Nb3In is metallic, so its forbidden gap is 0 eV.

KCa2Nb3O10 is a wide-gap material whose forbidden gap is about 3.5 eV.

What is the forbidden gap of Nb3B4? It has none, as it is a metal.

The forbidden gap of AlNb2 is 0 eV, as it is metallic.

IrNb is a metal, with no forbidden gap.

GaNb4S8 is characterized by a forbidden gap of 0.13 eV.

Consider Na0.5Bi2.5Nb2O9, which has a forbidden gap of 3.46 eV.

NbMg2 is a metallic conductor, and has no forbidden gap.

Another example is Bi2InNbO7, with a forbidden gap of about 2.7 eV.

Nb3B2 has a forbidden gap of 0 eV. It is a metal.